Band gap
- ZrTe3: 0 eV
- RhZr2: 0 eV
- Zr0.8Ti0.2S3: 1.65 eV
- Zr3Al2: 0 eV
- ZrSi2: 0 eV
- ZrN: 0 eV